cesium sodium indium chloride
Gap: 4.9 eV

V₃In
Gap: 0 eV

Ga0.2In0.8Sb
Gap: 0.23 eV

calcium indium sulfide
Gap: 1.98 eV

indium(II) telluride
Gap: 0.22 eV

thallium indium disulfide
Gap: 2.2 eV